Cs3Sb0.96Bi1.04Cl9
Band gap: 2.83 eV

Ca₃Pd₄Bi₈
Band gap: 0 eV